| Material | $E_g$ (eV) |
|---|---|
| YPdBi | 0.1 |
| Y₃Al₅O₁₂ | 6.5 |
| Rh₂Y₃ | 0 |
| CuY₃GeS₇ | 2.12 |
| YBi | 0 |
| YCuTe₂ | 0.6 |
| BaYSi₄N₇ | 4.9 |
| Y₃GaO₆ | 5.49 |
| Y₂Cl₃ | 1.14 |
| YTaN₂O | 2.1 |